Some typical values of the band gap are 3.08 eV for PbGa4S7 and 0.16 eV for Pb0.93Sn0.07Te.